## PbSe0.476S0.524 (Fm-3m)
Experimental results
unit cell: a = 6.044 Å

## Ca3Cu3As4O16 (P21/c)
Experimental results
unit cell: 12.87 Å³ per atom

## SrYbSi4N7 (P63mc, powder, hexagonal nitridosilicate)
Experimental results
unit cell: a = 5.989 Å, c = 9.751 Å

## H2C2N (P21/c, 305 K)
Experimental results
unit cell: 10.59 Å³ per atom

## Sr6Cu3N5 (P42mc)
Experimental results
unit cell: a = 8.657 Å, c = 7.334 Å, 19.63 Å³ per atom

## C4H7 (P21/c, 150 K)
Experimental results
unit cell: 8.99 Å³ per atom

## CsTcNClO4 (P212121)
Experimental results
unit cell: a = 6.376 Å, b = 8.552 Å, c = 11.406 Å, 19.44 Å³ per atom

## WS8Cl6 (P-1)
Experimental results
unit cell: 25.84 Å³ per atom

## KFeBr4 (Pnna, powder)
Experimental results
unit cell: a = 7.688 Å, b = 10.373 Å, c = 10.206 Å

## C12H20N2NiO12 (P-1, 100 K)
Experimental results
unit cell: 8.73 Å³ per atom

## GdP3C3NClO13 (Cc, 298 K)
Experimental results
unit cell: 17.33 Å³ per atom

## Mo0.96Zr0.04B2 (P6/mmm, doped, AlB2-type hexagonal)
Experimental results
unit cell: a = 3.055 Å, c = 3.128 Å

## Rb2HgB9Se9 (P-1)
Experimental results
unit cell: 23.40 Å³ per atom

## Pr2FeCoO6 (Pnma)
Experimental results
unit cell: b = 7.702 Å

## LaVO4 (P21/c)
Experimental results
unit cell: 13.91 Å³ per atom

## Fe4C13S4O12 (P-1, 296 K)
Experimental results
unit cell: 17.31 Å³ per atom

## Ti2Co (Fd-3m, Ti2Ni type)
Experimental results
unit cell: a = 11.287 Å

## Cu2Cl2O (Fddd, 293 K)
Experimental results
unit cell: a = 7.448 Å, b = 9.599 Å, c = 9.689 Å, 17.32 Å³ per atom

## K2MnH4S2O10 (P-1)
Experimental results
unit cell: 11.94 Å³ per atom

## Sr3MgGeN4 (Pnna)
Experimental results
unit cell: a = 5.939 Å, b = 10.32 Å, c = 9.618 Å, 16.37 Å³ per atom

## NaSi3BO8 (P-1)
Experimental results
unit cell: 11.33 Å³ per atom

## SnH16C4I4N2O2 (P21/c, 296 K)
Experimental results
unit cell: 13.93 Å³ per atom

## ScAlCuNi (Fm-3m)
Experimental results
unit cell: a = 6.123 Å

## Y2Ni7 (R-3m, 3-layer polytype, polycrystal)
Experimental results
unit cell: a = 4.938 Å, c = 36.189 Å

## YFe2Ge2 (I4/mmm, ThCr2Si2-type tetragonal)
Experimental results
unit cell: a = 3.968 Å, c = 10.463 Å

## SbSeI (Pnma)
Experimental results
unit cell: a = 8.698 Å, b = 4.127 Å, c = 10.412 Å

## TlI3 (Pnma)
Experimental results
unit cell: a = 10.599 Å, b = 6.419 Å, c = 9.436 Å

## Fe2SiO4 (Fd-3m, 293 K)
Experimental results
unit cell: a = 8.237 Å, 9.98 Å³ per atom

## AgSbS2 (C2/c, powder, 295 K)
Experimental results
unit cell: a = 12.859 Å, c = 13.227 Å

## PH3O4 (P212121, 295 K)
Experimental results
unit cell: a = 4.665 Å, b = 8.606 Å, c = 14.593 Å, 9.15 Å³ per atom

## Na3CdSbSe4 (P21/c, 293 K)
Experimental results
unit cell: 26.24 Å³ per atom

## SbH15C6S (P31c, 150 K)
Experimental results
unit cell: a = 9.236 Å, c = 6.337 Å, 10.18 Å³ per atom